Holmium (Ho) is a metal, with no bandgap. With a bandgap of 5.3 eV, holmia is an insulator. Holmium chromite (HoCrO3) is known to have a bandgap of approximately 3.29 eV. Holmium manganite (HoMnO3) is a semiconductor whose bandgap is around 1.35 eV. Ho4O4Se3 is a semiconductor. Its bandgap is 1.34 eV. Ho3GaS6 has a 3.03 eV bandgap. KHgSb and mercury indium sulfide have bandgaps of 0.2 and 2.0 eV, respectively. For In1.6Ga0.4HgSe4, the bandgap is about 1.69 eV. Mercury thiochromite is a semiconductor with a bandgap of 1.4 eV.